What is the bandgap of LaCrSb3? It has none, as it is a metal. $E_g$(Ga0.938In0.062As0.059Sb0.941) = 0.64 eV. ZnSb ($E_g$ = 0.56 eV) is a semiconductor. Sb2Se3 possesses a bandgap of 1.2 eV. Sb2Te3's bandgap is about 0.3 eV. For GaAs0.2Sb0.8, the bandgap is 0.68 eV. LaCuSb2 is metallic, so its bandgap is 0 eV. How wide is the bandgap in Ga0.2In0.8Sb? It's 0.23 eV. The conduction band of BaGa2Sb2 lies 0.35 eV above its valence band. The accepted value for the bandgap of Mg(SbO3)2 is around 4.05 eV.